Pb0.97Sn0.03Se ($E_g$ = 0.24 eV) is a narrow-gap material. SnPbO3 possesses a band gap of 2.8 eV. Consider Pb3Sb8S15, which has a band gap of 1.6 eV. CsPbBr1.5Cl1.5 ($E_g$ = 2.72 eV) is a semiconductor. PbIn6Te10 possesses a band gap of 1.08 eV. Consider Pb3Se2Br2, which has a band gap of 1.48 eV.